Caesium cadmium bromide ($E_g$ = 4.1 eV) is a wide-gap material.

Take the band gap of Cs2TeBr4I2 to be 1.73 eV.

Another example is CsCuCe2S6, with a band gap of around 2.0 eV.

Another example is Cs2NaYI6, with a band gap of 3.65 eV.

Cs2MnP2Se6 is a semiconductor. Its band gap is 2.19 eV.

CsAl0.33W1.67O6's band gap is 3.5 eV.